Ba2As2S4.8Se0.2 exhibits an energy gap of around 1.92 eV. For AsOsZr, the energy gap is zero. The valence and conduction bands of RuAsS are separated by about 1.2 eV. For Pb2As2S5, the energy gap is about 1.64 eV.